What is the band gap of NaEr(MoO₄)₂? It is approximately 3.69 eV.

Eg(Ga1.8In0.2O3) = 4.36 eV.

Going from BaIn₂O₄ to Ba₂ZrTiO₆, the band gap rises from 2.8 eV to 3.3 eV.

What is the band gap of NiOOH? It is about 1.75 eV.

The accepted value for the band gap of Hg₂Nb₂O₇ is 1.8 eV.